Energy gap
- burnt lime: 7.0 eV
- C8H22N2OBi2I8: 1.91 eV